The bandgap in ScV0.6P0.4O4 amounts to approximately 3.2 eV. The accepted value for the bandgap of Ti0.997V0.003O2 is 3.16 eV. The bandgap of OV₃Zr₃ is 0 eV, as it is metallic. For VC0.5, the bandgap is zero. For Sr₂V₂Se₃O₁₃, Eg = 2.96 eV. VH0.5 is a metallic conductor, and has no bandgap.